| Crystal | E_g (eV) |
|---|---|
| TaCuS₃ | 1.24 |
| Sc₂S₃ | 2.8 |
| C₂₄H₂₆N₂O₂S₂ | 2.74 |
| Bi2Te1.5S1.5 | 0.2 |